| formula | value [1/TPa], experimental |
|---|---|
| BaTiO3 (R3m, powder, 175 K): Median linear compressibility of rhombohedral BaTiO3 along its polar [111] axis under hydrostatic pressure up to about 2.5 GPa at 175 K (positive means it shortens under pressure) | 2.74 |
| C5H5N3O (P-1, powder, 295 K): Smallest principal linear compressibility -(1/L)dL/dP of triclinic delta-pyrazinamide (axis 0.663a - 0.670b - 0.334c), fitted to X-ray data up to 1.65 GPa (positive means contraction under pressure) | 13.4 |